Values from experiment

- MoSe2 (P63/mmc, nanostructure, 4 layers, 4 K): Shift of the A1g Raman mode at 4 K, Cl-doped minus undoped (negative = softer), in 3-5 layer MoSe2 implanted with 1e13 Cl/cm2 and annealed; attributed to coupling with the donated electrons: value (measured) -0.13 cm-1
- InAs (F-43m, film, 80 K): Approximate frequency of the InAs-like TO phonon in InAs1-xNx with x = 0.83%, coherently strained on InAs, at 80 K (down from 220 cm-1 in N-free InAs, through both strain and alloying): value (measured) 215 cm-1